Eu(MgBi)2 has a 0.3 eV bandgap. Ca0.999Eu0.001MgSi2O6 possesses a bandgap of 7.9 eV.